Reported measurements

compound & method & bulk modulus [GPa] \\
\hline
CoV2O4 (Fd-3m, powder, cubic normal spinel, paramagnetic, 295 K) & experiment & 178 \\
C42H28 (Cmce) & experiment & 9.2 \\
Zr (P6/mmm) & experiment & 90 \\
Ni (Fm-3m) & experiment & 190 \\
ZrS2 (P-3m1, powder) & experiment & 33 \\
NaCaMg2F7 (Fd-3m) & experiment & 83 \\
RbF (Fm-3m, 4.2 K) & experiment & 30 \\
PbWO4 (I41/a, powder) & experiment & 66 \\
Ti3AlCN (P63/mmc, 300 K) & experiment & 189 \\
ZrB12 (Fm-3m) & experiment & 234 \\
Be (P63/mmc, hexagonal close-packed (alpha), 300 K) & experiment & 110 \\
InSe (R3m, 3-layer polytype) & experiment & 35 \\
Fe0.998Mn0.002CO3 (R-3c, powder, calcite structure, 300 K) & experiment & 117 \\
KCoF3 (Pm-3m) & experiment & 79 \\
TmZn (Pm-3m, 300 K) & experiment & 71 \\
Ta0.05W0.95B (Cmcm) & experiment & 341 \\
BaClF (P4/nmm, powder) & experiment & 45 \\
CaSO4 (Cmcm, 295 K) & experiment & 55 \\
Ta (Im-3m, 298 K) & experiment & 196 \\
NbN (Fm-3m) & experiment & 287 \\
La5Ti5O17.05 (P21/c, 295 K) & experiment & 142 \\
ZrP2O7 (Pbca, powder) & experiment & 39 \\
SiO2 (P41212) & experiment & 16 \\
C42H28 (P-1) & experiment & 9.5 \\